RbHfCuS₃ has a band gap of 1.7 eV.

RbF possesses a band gap of 10.3 eV.

PuC has no band gap: it is a metal.

For PuP, the band gap is zero.